What is the band gap of YMg2Cu9? It has none, as it is a metal.

Eg(Cd0.45Mg0.55Se) = 2.82 eV.

MgNi3C is a metal (Eg = 0 eV).

The band gap in Mg3N2 amounts to 2.8 eV.